Laboratory data

COS (R3m, film, 65 K) | experimental | highest zone-centre phonon 2004 cm⁻¹
ZnSiP2 (I-42d) | experimental | highest zone-centre phonon 494 cm⁻¹
TbVO4 (I41/amd) | experimental | highest zone-centre phonon 882 cm⁻¹
FeWO4 (P2/c, powder) | experimental | highest zone-centre phonon 878 cm⁻¹
InS (Pnnm, 300 K) | experimental | highest zone-centre phonon 317.6 cm⁻¹
BaS2 (C2/c, nanostructure) | experimental | highest zone-centre phonon 474 cm⁻¹
Sb (R-3m, monolayer, beta-phase antimonene (buckled honeycomb)) | experimental | highest zone-centre phonon 179.7 cm⁻¹
Ge (Fd-3m, diamond cubic, 300 K) | experimental | highest zone-centre phonon 300.5 cm⁻¹
C10H10Fe (P21/c, 295 K) | experimental | highest zone-centre phonon 3101 cm⁻¹
As (Cmce, 295 K) | experimental | highest zone-centre phonon 254.5 cm⁻¹
Ge (Fd-3m, film, diamond) | experimental | highest zone-centre phonon 299 cm⁻¹
Si0.86Ge0.14 (Fd-3m) | experimental | highest zone-centre phonon 511 cm⁻¹
Cu2PHO5 (Pnnm, powder) | experimental | highest zone-centre phonon 3471 cm⁻¹
RbKPdC2 (P-3m1) | experimental | highest zone-centre phonon 1842 cm⁻¹
TiC0.95 (Fm-3m) | experimental | highest zone-centre phonon 543.7 cm⁻¹
Cs2NaMn(CN)6 (P21/c, powder) | experimental | highest zone-centre phonon 2122 cm⁻¹